Experimental results

Al3V (I4/mmm): Ti fraction x in V1-xTixAl3 (Ti replacing V, not Al) at which the measured lattice constants change slope: a, c and c/a all grow with Ti content, steeply and nonlinearly below this x and linearly above it | experimental | value 0.35 Ti fraction x in V1-xTixAl3